The band-gap energy is 0 eV for UAsTe, 1.92 eV for Ba2As2S4.8Se0.2, 0 eV for AsPd₅, 0.26 eV for CdSnAs₂, 0 eV for Ba₂Ti₂Fe₂As₄O and 1.8 eV for Tl₃AsS₄.